Measured properties

As measured, SeBr4 (P31c) is found to have a unit cell of a = 10.2 Å, c = 30.35 Å, 34.2 Å³ per atom.

As measured, MnSnTeO6 (P321, powder, chiral trigonal, MnSb2O6 type, 300 K) is found to have a unit cell of a = 8.78 Å, c = 4.79 Å.

USbTe (P4/nmm) was studied experimentally, and its unit cell equals a = 4.32 Å, c = 9.06 Å, 28.2 Å³ per atom.

As measured, MnH6O3F3 (P21/c, 293 K) is found to have a unit cell of 9.8 Å³ per atom.

As measured, NaCdSbS3 (C2/c) is found to have a unit cell of a = 8.13 Å, b = 8.13 Å, c = 17.26 Å.

NbC (Fm-3m) was studied experimentally, and its unit cell equals a = 4.47 Å.

As measured, SrAgBi (P63/mmc) is found to have a unit cell of a = 4.88 Å, c = 8.48 Å.

GaCo (Pm-3m) was studied experimentally, and its unit cell equals a = 2.88 Å, 12.0 Å³ per atom.

Li4H4Rh (I4/m) was studied experimentally, and its unit cell equals a = 6.34 Å, c = 4.11 Å, 9.2 Å³ per atom.

Eu2Au6Al3 (R-3c) was studied experimentally, and its unit cell equals a = 8.38 Å, c = 21.77 Å.

KPd2O3 (R-3m, powder) was studied experimentally, and its unit cell equals a = 6.07 Å, c = 18.78 Å.

CdTeO3 (Pnma, 293 K) was studied experimentally, and its unit cell equals a = 7.46 Å, b = 14.52 Å, c = 11.05 Å, 15.0 Å³ per atom.

HfPo (P63/mmc) was studied experimentally, and its unit cell equals a = 4.06 Å, c = 6.72 Å, 23.9 Å³ per atom.

Pr3ReO8 (P21/c) was studied experimentally, and its unit cell equals 13.4 Å³ per atom.

Zr (P63/mmc, hcp (alpha), 298 K) was studied experimentally, and its unit cell equals a = 3.23 Å, c = 5.15 Å.

Sm(BO2)3 (C2/c) was studied experimentally, and its unit cell equals b = 8.05 Å.